Measured properties

## CsSn0.66Ge0.34Br3 (Pm-3m, diffuse reflectance)
Experimental results
band gap: 1.9 eV

## GaN0.97Sb0.03 (P63mc, film, optical absorption edge)
Experimental results
band gap: 2.3 eV

## SrNbO2N (I4/mcm, powder, perovskite, UV-vis diffuse reflectance spectroscopy)
Experimental results
band gap: 1.8 eV

## ZnSiAs2 (I-42d)
Experimental results
band gap: 1.7 eV

## Bi4Pb7Se13 (C2/m, diffuse reflectance)
Experimental results
band gap: 0.23 eV

## Nb2O5 (Pbam, film, orthorhombic, UV-vis-NIR absorption spectroscopy)
Experimental results
band gap: 3.4 eV

## ZrS2 (P-3m1, optical absorption)
Experimental results
band gap: 1.78 eV

## PtO2 (P-3m1, nanostructure, quoted from Jin et al. (2003))
Experimental results
band gap: 1.8 eV

## Ti0.939P0.089O1.972 (I41/amd, film, UV-vis transmission)
Experimental results
band gap: 3.24 eV

## P (Cmce, powder, black phosphorus, microwave conductivity)
Experimental results
band gap: 0.36 eV

## SnTe (Fm-3m, rock salt)
Experimental results
band gap: 0.18 eV

## Na0.75Cu0.25In5S8 (Fd-3m, optical gap)
Experimental results
band gap: 1.85 eV

## Zn0.95Bi0.05O (P63mc, film, optical absorption edge)
Experimental results
band gap: 3.12 eV

## Bi2MoO6 (Pca21, powder, orthorhombic Aurivillius, UV-vis diffuse reflectance)
Experimental results
band gap: 2.54 eV

## Sr2NiWO6 (I4/m, powder, UV-vis diffuse reflectance)
Experimental results
band gap: 3.3 eV

## CuIn0.91Al0.09Se2 (I-42d, film, long-wavelength edge of solar-cell quantum efficiency)
Experimental results
band gap: 1.1 eV

## SiC (F-43m, 2 K)
Experimental results
band gap: 2.42 eV

## ScCuS2 (P3m1, optical absorption)
Experimental results
band gap: 1.8 eV

## TiO2 (C2/m, film, spectroscopic ellipsometry)
Experimental results
band gap: 3.6 eV

## GeS0.15Se0.85 (Pnma, room-temperature absorption)
Experimental results
band gap: 1.21 eV

## Zn2NCl (Pna21)
Experimental results
band gap: 3.21 eV

## Al0.135Ga0.365In0.5P (F-43m, contactless electroreflectance, 300 K)
Experimental results
band gap: 2.04 eV

## Pb3O4 (P42/mbc, film, minium, diffuse reflectance UV-Vis spectroscopy)
Experimental results
band gap: 2.13 eV

## NiMoO4 (P2/c, polycrystal, optical reflectance edge, 295 K)
Experimental results
band gap: 1.7 eV

## NiO (R-3m, nanostructure, UV-vis absorption)
Experimental results
band gap: 3.65 eV

## BiBrO (P4/nmm, nanostructure, 34 nm, UV-vis diffuse reflectance)
Experimental results
band gap: 2.68 eV

## LuNdV2O8 (I41/amd, diffuse reflectance)
Experimental results
band gap: 3.63 eV

## Cu2ZnSn0.3Ge0.7S4 (I-4, spectroscopic ellipsometry at room temperature)
Experimental results
band gap: 1.98 eV

## AlGaO3 (R-3c, XPS energy-loss onset)
Experimental results
band gap: 6.45 eV

## AgBiO3 (R-3, powder, UV-vis spectra)
Experimental results
band gap: 0.87 eV

## BaTaO2N (Pm-3m, powder, cubic perovskite, diffuse reflectance)
Experimental results
band gap: 1.8 eV

## BiBr (C2/m, infrared absorption at room temperature)
Experimental results
band gap: 0.22 eV